## SiO2 (C2/c): Volume change on dissolving rutile TiO2 in coesite, per mole of TiO2 (partial molar volume of TiO2 on tetrahedral Si sites less the molar volume of rutile), in the dilute limit (6-182 ppm Ti by weight); positive means expansion, and 1 kJ/(mol kbar) is 10 cm3/mol. It is the pressure term (uncertainty 0.113) of a fit to Ti solubilities measured at 700-1050 degC and 32-40 kbar
Experimental results
value: 1.234 kJ/(mol kbar)